Measured properties

According to lab measurements, Cs3Bi2Br9 (P-3m1, powder, trigonal layered perovskite derivative, UV-vis diffuse reflectance) has an optical gap of 2.6 eV.
According to lab measurements, V2H2O5 (C2/m, nanostructure, absorption onset from reflectance) has an optical gap of 1.2 eV.
In the laboratory, BaZnBO3F (P-6, UV cut-off (absorption edge) in transmittance) shows an optical gap of 5.56 eV.
According to lab measurements, WS2 (P-6m2, film, 1 layer, photoluminescence, 300 K) has an optical gap of 1.98 eV.
In the laboratory, WS1.87Se0.31 (P-6m2, 1 layer, optical absorption edge) shows an optical gap of 1.88 eV.
In the laboratory, SnO2 (P42/mnm, film, optical transmission) shows an optical gap of 3.94 eV.
In the laboratory, WS1.12Se1.00 (P-6m2, 1 layer, optical absorption edge) shows an optical gap of 1.75 eV.
According to lab measurements, CsAu (Pm-3m, film, optical absorption edge, 298 K) has an optical gap of 2.52 eV.
In the laboratory, CrI3 (R-3, film, 2 layers, transmission absorption spectroscopy, 10 K) shows an optical gap of 1.51 eV.
According to lab measurements, Sn0.85Co0.15O2 (P42/mnm, nanostructure, diffuse reflectance, 295 K) has an optical gap of 3.19 eV.
According to lab measurements, DyOCl (P4/nmm, powder, tetragonal PbFCl-type, diffuse reflectance spectroscopy) has an optical gap of 5.72 eV.
In the laboratory, CuAlBr2Cl2 (P-42c, diffuse reflectance onset) shows an optical gap of 4.39 eV.